Laboratory data

[measured] V2AlC (P63/mmc): unit cell = a = 2.911 Å, c = 13.101 Å
[measured] ZrSe3 (P21/m, powder, monoclinic quasi-1D ZrSe3, 300 K): unit cell = a = 5.415 Å, b = 3.753 Å
[measured] PbHf0.2Ti0.8O3 (P4mm, 10 K): unit cell = a = 3.93 Å, c = 4.124 Å
[measured] C7H8 (P-1, 173 K): unit cell = 8.60 Å³ per atom
[measured] CeNi5 (P6/mmm): unit cell = a = 4.878 Å
[measured] TiAg2I6O18 (R-3, 293 K): unit cell = a = 10.933 Å, c = 11.281 Å, 14.42 Å³ per atom
[measured] SiNi2 (Pnma): unit cell = a = 4.99 Å, b = 3.72 Å, c = 7.06 Å, 10.92 Å³ per atom
[measured] CdBiS2Cl (Pnma, 293.15 K): unit cell = c = 12.545 Å
[measured] H12PtC5N2Cl2O (C2/c, 173 K): unit cell = 10.62 Å³ per atom
[measured] FeB (Pnma, powder): unit cell = a = 5.501 Å, b = 2.948 Å, c = 4.06 Å
[measured] AlB5H10C2N2O10 (Pc, 293 K): unit cell = 9.34 Å³ per atom
[measured] CsNpAgS3 (Cmcm, 100 K): unit cell = a = 4.077 Å
[measured] Eu0.9Ca0.1CoO2.95 (Pnma, 295 K): unit cell = a = 5.365 Å, b = 7.476 Å, c = 5.263 Å
[measured] Cs2HfF6 (P-3m1): unit cell = a = 6.39 Å, c = 5 Å, 19.65 Å³ per atom
[measured] Bi2Se3 (R-3m, powder): unit cell = a = 4.156 Å, c = 28.736 Å
[measured] ZrCd3 (P4/mmm): unit cell = a = 4.415 Å, c = 4.307 Å, 20.99 Å³ per atom